YSO
Band-gap energy: 6.69 eV

LaZnAsO
Band-gap energy: 1.5 eV

CuRhO2
Band-gap energy: 1.9 eV

strontium metaplumbate (SrPbO3)
Band-gap energy: 1.76 eV

Gd2SO2
Band-gap energy: 4.6 eV

silver orthoperiodate
Band-gap energy: 1.4 eV

cerium sesquioxide
Band-gap energy: 2.4 eV

CeTi2O6
Band-gap energy: 2.7 eV

trivanadium pentoxide (V3O5)
Band-gap energy: 0.62 eV

CuAl0.75Ga0.25O2
Band-gap energy: 3.17 eV